Experimental results

compound	heat of fusion (lab-measured) [kJ/mol]
Al2O3 (R-3c, at 2,327 K)	111